Ag0.5In0.5ZnS2
Energy gap: 1.95 eV

KBiS₂ (alloy)
Energy gap: 1.23 eV

Ag₂CdGeS₄
Energy gap: 2.32 eV

CuPS₃
Energy gap: 2.2 eV

Li₄MgGe₂S₇
Energy gap: 4.12 eV

CuSCN
Energy gap: 3.5 eV